Ga2O3 (R-3c, film, XPS energy-loss onset) | experimental | band gap 5.41 eV
BiTeBr (P3m1, polar trigonal layered, optical spectroscopy) | experimental | band gap 0.6 eV
YVO3 (Pnma, orthorhombic distorted perovskite, spectroscopic ellipsometry) | experimental | band gap 1.6 eV
Zn3(PS4)2 (P-4n2, optical) | experimental | band gap 3.12 eV
ZnP2 (P43212, indirect gap) | experimental | band gap 2.1 eV
Bi0.5Na0.5TiO3 (R3c, powder, rhombohedral perovskite, UV-vis absorption) | experimental | band gap 3.07 eV
CuAlTe2 (I-42d, absorption edge from transmission and reflection, 80 K) | experimental | band gap 2.18 eV
Hg0.769Cd0.231Te (F-43m, optical transmission, 300 K) | experimental | band gap 0.21 eV